Ta2O5 is a wide-gap material whose bandgap is 4.0 eV.

With a bandgap of 3.6 eV, Na2Nb4O11 is a wide-gap material.

GdBi2ClO4 has a bandgap of approximately 2.34 eV.

Sm2O3 is characterized by a bandgap of 5.0 eV.

It takes approximately 1.36 eV to lift an electron across the bandgap of CsTe2O6.

For Bi4Ti3O12, E_g = 3.1 eV.